MoRh2 is a metal, with no band gap.

HoMo6S8 has a band gap of 0 eV. It is a metal.

TlMo6S8 is a metal, with no band gap.

Mo2N is a metal ($E_g$ = 0 eV).

Mo6Te8 is a metal, with no band gap.

For MoRe, the band gap is zero.

For LiMn2O4, the band gap is around 1.2 eV.

PdMn has no band gap: it is a metal.

Cu2MnSnSe4's band gap is about 0.88 eV.

Cd0.89Mn0.11Te possesses a band gap of 1.75 eV.